ThS
Forbidden gap: 0 eV

Cu0.635Ga0.62Ge0.375S2
Forbidden gap: 2.29 eV

GdScS3
Forbidden gap: 2.1 eV

Ag2HgSnS4
Forbidden gap: 1.38 eV

KAgCdS2
Forbidden gap: 1.92 eV

Cs2Ga2S5
Forbidden gap: 2.91 eV

Hg3AsS4Br
Forbidden gap: 2.43 eV

NaYbS2
Forbidden gap: 2.7 eV

La3AsS5Br2
Forbidden gap: 2.83 eV

ZnS0.5Te0.5
Forbidden gap: 2.36 eV